The bandgap is 2.77 eV for Rb2PdC2, 0 eV for RbC8, 8.29 eV for RbCl and 0 eV for Re2B.